Values from experiment

compound	value (lab-measured) [Å per unit S fraction x]
ZnCu2SnSe4 (I-4, powder): Slope of the lattice constant c against the fraction x of Se replaced by S in Cu2ZnSn(SxSe1-x)4, from a linear fit over x = 0 to 1 with c = 11.345 Å at x = 0 (negative: c shrinks as S is added)	-0.516